Band gap
- Ni3Mn: 0 eV
- LaNiSi: 0 eV
- Ni3Ga: 0 eV
- Sr2Ni0.6Zn0.4TeO6: 3.8 eV
- bismuth nickelate (BiNiO3): 1.1 eV
- Ni2MnGa: 0 eV
- LaNiO3: 0 eV
- CeNiAsO: 0 eV
- nickel(II) chloride (NiCl2): 4.7 eV
- LaNi2P2: 0 eV